Table 3. Band-gap energy of some solids
Material	E_g (eV)
Li₃Sb (hexagonal)	1.0
Sr(SbO₃)₂	5.0
SbTeI	1.28
Ti₃Sb	0